SrOs4Sb12
Band gap: 0 eV

SrPd2Ge2
Band gap: 0 eV

Sr2F2Bi0.667S2
Band gap: 1.85 eV

Sr2CaTeO6
Band gap: 3.75 eV

Sr0.97La0.03TiO3
Band gap: 3.12 eV

Na2SrSnS4
Band gap: 3.12 eV

SrFBiS2
Band gap: 1.07 eV

SrCu2O2
Band gap: 3.3 eV

Sr2GaNbO6
Band gap: 3.8 eV

SrPd3O4
Band gap: 0.22 eV